Co4La3Sn13 is metallic, so its bandgap is 0 eV.

K2SnAs2S6 is known to have a bandgap of 1.89 eV.

U3Cu3Sn4 has no bandgap: it is a metal.

Cs2Sn2S6 is characterized by a bandgap of about 2.44 eV.

MgSrSnSe4 has a wider bandgap (1.8 eV) than Si0.096Ge0.882Sn0.022 (0.74 eV).